Some typical values of the gap are 0.98 eV for IrSb2, 0 eV for LaPd2Sb2, 0 eV for CaSb2 and 1.8 eV for Tl3SbS3.